Energy gap
- CsEuCl3: 2.91 eV
- CsSbS6: 2.25 eV
- CsPbBr1.5Cl1.5: 2.72 eV
- CsSnBr2.01Cl0.99: 2.1 eV
- CsBa2Nb3O10: 3.25 eV
- CsFe2As2: 0 eV